Experimental results

composition & method & unit cell \\
\hline
K4Sn23 (Pm-3n) & experiment & a = 12.03 Å, 32.24 Å³ per atom \\
ErNiSn (Pnma, polycrystal) & experiment & c = 7.629 Å \\
Y(Fe2Si)2 (P42/mnm, polycrystal, 100 K) & experiment & a = 7.179 Å, c = 3.777 Å \\
BaFe2S3 (Cmcm, 295 K) & experiment & a = 8.776 Å, b = 11.225 Å, c = 5.283 Å \\
Ce3Al (P63/mmc, polycrystal) & experiment & a = 7 Å, c = 5.42 Å \\
PdTe2 (P-3m1, powder, CdI2 type, 300 K) & experiment & a = 4.037 Å, c = 5.132 Å \\
Tb2Co3Si5 (C2/c) & experiment & a = 10.743 Å, b = 11.435 Å, c = 5.497 Å \\
YMn4Cu3O12 (Im-3) & experiment & a = 7.275 Å, 9.63 Å³ per atom \\
H4C6BrNO (P21/c, 290 K) & experiment & 12.52 Å³ per atom \\
Ba0.97Ca0.03TiO3 (P4mm, 295 K) & experiment & a = 3.993 Å, c = 4.027 Å \\
H21C4NO6 (P21/m, 190 K) & experiment & 8.44 Å³ per atom \\
SmBO3 (P1) & experiment & 11.80 Å³ per atom \\
BaSc0.8Mo0.2O2.8 (Pm-3m, cubic perovskite, 30 K) & experiment & a = 4.141 Å \\
C10H8Br2N2Zn (P-1, 172 K) & experiment & 12.79 Å³ per atom \\
Yb2MgS4 (Fd-3m) & experiment & a = 10.957 Å, 23.49 Å³ per atom \\
Ti0.167Nb0.833C0.82 (Fm-3m) & experiment & a = 4.43 Å \\